Table 8. Forbidden gap of some solids
Material	$E_g$ (eV)
Li2NiSn3S8	1.35
LiYF4	10.3